Energy gap
- LiGa0.55In0.45Te2: 1.84 eV
- TeI (α): 1.32 eV
- SnSe0.9Te0.1: 0.76 eV
- BaZn(TeO3)Cl2: 4.48 eV